compound & method & unit cell \\
\hline
NdIr2 (Fd-3m) & experiment & a = 7.605 Å, 18.33 Å³ per atom \\
Sn0.969Pd1.986Au0.045 (Pnma) & experiment & a = 5.652 Å, b = 4.312 Å, c = 8.118 Å \\
C9H5F3MoO3 (P1, 123 K) & experiment & a = 6.453 Å, b = 6.544 Å, c = 6.785 Å \\
LaTe (Fm-3m) & experiment & a = 6.445 Å \\
NaMn0.93Fe0.07PO4 (Pnma) & experiment & a = 10.522 Å \\
Hf5Ge3 (P63/mcm) & experiment & a = 7.938 Å, c = 5.549 Å \\
Pd0.852In0.148 (Fm-3m) & experiment & a = 3.936 Å \\
H5C5IBrN (P-1, 295 K) & experiment & 14.92 Å³ per atom \\
Yb2O2S (P-3m1, powder) & experiment & c = 6.5 Å \\
AgNi0.695Sb0.305O2 (R-3m, 3-layer polytype) & experiment & a = 3.064 Å, c = 18.671 Å \\
BiCoO3 (P4mm, powder, tetragonal perovskite, 5 K) & experiment & a = 3.72 Å, c = 4.72 Å \\
Zn0.85Cd0.15S (P63mc) & experiment & a = 3.853 Å, c = 6.306 Å \\